| Crystal | Energy gap (eV) |
|---|---|
| MnZn(GeN2)2 | 2.6 |
| C4H8N2O3 | 4.95 |
| LuN | 1.6 |
| Nb2N | 0 |